For Rb₄GeP₄Se₁₂, the band gap is 2.0 eV.

AlGe₂ is a metallic conductor, and has no band gap.

For NaGe₃P₃, $E_g$ = 2.06 eV.

V₂GeC has no band gap: it is a metal.

SrPt₄Ge₁₂ is a metal, with no band gap.

SrPdGe₃ has no band gap: it is a metal.

UIrGe has no band gap: it is a metal.

The band gap in Ba₃GeO amounts to 0.58 eV.

For Ca₃Al₂Ge₃O₁₂, the band gap is approximately 6.0 eV.

The band gap in Na₂MnGe₂Se₆ amounts to about 1.93 eV.